Another example is europium(III) oxide, with a band gap of 4.3 eV. Lithium carbonate (Li2CO3) is an insulator. Its band gap is around 7.5 eV. It takes 2.53 eV to lift an electron across the band gap of C5H6IN3O2. Take the band gap of Sr3Fe2Cl2O5 to be 2.2 eV. Cerium vanadate (CeVO4) is characterized by a band gap of around 1.8 eV. Bismuth tetroxide exhibits a band gap of 2.0 eV.